CrMn4SiB2 (I4/mcm, 5 K) by measurement -> saturation moment per atom 0.641 μB
YNiCo3Si (P6/mmm, 5 K) by measurement -> saturation moment per atom 0.2263 μB
Cr2FeO4 (Fd-3m, powder) by measurement -> saturation moment per atom 0.1143 μB
V0.3Cr0.7S1.5 (R-3, 5 K) by measurement -> saturation moment per atom 0.048 μB
GdCo4B (P6/mmm, 5 K) by measurement -> saturation moment per atom 0.56 μB
Co1.2MnGa1.8 (F-43m, 5 K) by measurement -> saturation moment per atom 0.065 μB
La0.8Pb0.2MnO3 (R-3c) by measurement -> saturation moment per atom 0.688 μB
Co2FeGe (Fm-3m, full-Heusler) by measurement -> saturation moment per atom 1.385 μB
Co1.8Sn (P63/mmc, 10 K) by measurement -> saturation moment per atom 0.1893 μB
EuCd2Sb2 (P-3m1, trigonal, 2 K) by measurement -> saturation moment per atom 1.4 μB
Sr2FeMoO6 (I4/mmm, film, double perovskite, rock-salt Fe/Mo order, tetragonal) by measurement -> saturation moment per atom 0.4 μB
HfMnP (Pnma, orthorhombic TiNiSi-type, 2 K) by measurement -> saturation moment per atom 0.6667 μB
MnFeCoSi (F-43m, 50 K) by measurement -> saturation moment per atom 0.8825 μB
La0.5Pb0.5MnO3 (R-3c) by measurement -> saturation moment per atom 0.63 μB
EuPd2 (Fd-3m, film, cubic Laves phase C15, 5 K) by measurement -> saturation moment per atom 2.297 μB
NaFeO2 (R-3m) by measurement -> saturation moment per atom 1.25 μB